Another example is PbFe12O19, with a band gap of 2.3 eV. PbTaSe2 is a metal ($E_g$ = 0 eV). $E_g$(Cu2PbGeS4) = 1.55 eV. Another example is Pb0.4Ca0.3Sr0.3MoO4, with a band gap of about 3.4 eV. $E_g$(AgPbSbS3) = 1.5 eV. What is the band gap of CuPb13Sb7S24? It is about 1.44 eV. Pb0.67La0.22TiO3 has a band gap of 3.26 eV. Pb3Th is metallic, so its band gap is 0 eV. $E_g$(Zn3Pb3TeV2O14) = 3.68 eV. With a band gap of approximately 4.4 eV, PbCO3 is a wide-gap material.